Reported measurements

compound & method & value [degC] \\
\hline
Ir (Fm-3m): Approximate temperature below which the fcc Ir-Pt solid solution was reported to separate into Ir-rich and Pt-rich phases (miscibility gap, a sign of unfavourable mixing), by Raub and Plate in 1959; the gap is disputed, and later anneals at 1000 °C showed no separation & experiment & 977 \\
LaNbO4 (C2/c, polycrystal): Temperature of the second-order ferroelastic transition from monoclinic fergusonite (below) to tetragonal scheelite (above) with 10% of the Nb replaced by V; lowered from about 480 degC in undoped LaNbO4 & experiment & 350 \\
LaGaO3 (Pnma, powder): Rough temperature up to which Co3+ substituting for Ga in LaGa1-xCoxO3 (x below 0.1) stays low-spin (non-magnetic); on further heating it crosses over gradually to high spin until about 600 degC, a range above the host's orthorhombic-to-rhombohedral transition & experiment & 300 \\
VO2 (P42/mnm, film): Temperature below which metallic rutile VO2 orders into the V-V dimerised monoclinic semiconductor (mean of heating and cooling), with 0.5% of V replaced by Ge; raised from 66.3 °C in the undoped film & experiment & 69.6 \\
GaCuSe2 (I-42d, polycrystal): Cu/Ga order-disorder temperature of CuGaSe2: on heating, the ordered chalcopyrite phase turns into the cation-disordered sphalerite phase plus some liquid (DTA onset in an evacuated ampoule; melting follows at 1105 degC) & experiment & 1055 \\
Ni4Mo (I4/m): Order-disorder critical temperature (ordered D1a beta phase to disordered fcc alpha phase) of Cr-free Ni4Mo, the reference for a series of Cr additions; uncertainty 2 degC & experiment & 868 \\
CsCl (Fm-3m): Temperature of the transition between the CsCl-type (Pm-3m) and rock-salt (Fm-3m) phases in CsCl with 14 mol% RbCl, lowered from 470 °C in pure CsCl; the second lowest of four disagreeing reports (260-425 °C) on a transition with large hysteresis & experiment & 310 \\
Sn (Fd-3m): Temperature up to which diamond-cubic grey tin alloyed with 0.6 wt% Si (nominally about 2.5 at%) stays stable on heating before turning into white tin. Si raises it above that of pure grey tin. It is a limit seen on heating, not an equilibrium transition temperature or an enthalpy & experiment & 90 \\